Task: give the experimental result for Ca5P3O12F (P63/m, calorimetric).
Answer: Debye temperature 550 K

Q: What Debye temperature has been measured for Na0.5Ca0.5Cu3Ru4O12 (Im-3, calorimetric)?
A: 543 K.